Band gap
- Ag5SbS4: 1.6 eV
- RuS1.92: 1.29 eV
- Tl3SbS3: 1.8 eV
- Na2SrSnS4: 3.12 eV
- Li4P2S6: 3.74 eV
- SnS0.1Se0.9: 0.86 eV
- PdPS: 1.4 eV
- Tl2SiS3: 2.6 eV
- Na8Pb2(Ge2S6)2: 2.43 eV
- Tl2Ge2S5: 2.6 eV